PtSb has no band gap: it is a metal.

BaSbPt is a metal, with no band gap.